Some typical values of the bandgap are 3.1 eV for RbVO3, 5.0 eV for Dy2O3, 0.2 eV for V5O9, 2.2 eV for Cu3LiSn2O6, 3.7 eV for BaTi4O9, 2.3 eV for Nb2SnO6, 2.93 eV for Ba2TeO, 3.0 eV for Lu0.5Tb0.5VO4, 1.8 eV for LaGdCuO4 and 8.0 eV for Li2O.